Some typical values of the band gap are 0 eV for Lu2C3, 1.26 eV for La3LuSe6, 1.1 eV for LuMnO3, 5.53 eV for Lu3Ga5O12, 3.8 eV for Lu3NbO7, 0 eV for LuMo6S8, 4.48 eV for Lu2SO2, 0 eV for Lu2CoGa8, 0 eV for Lu(FeGe)2 and 2.2 eV for LuRhO3.